Some typical values of the energy gap are 0 eV for CeNiAsO, 1.82 eV for FeAgO2, 3.2 eV for NbO2F, 2.15 eV for Cu3TiO4, 0 eV for Pb2Ru2O6.5, 4.3 eV for K3WO3F3, 6.5 eV for ZrSiO4, 2.88 eV for Bi2Mo3O12, 1.7 eV for Eu2CuO4 and 4.13 eV for HgSO4.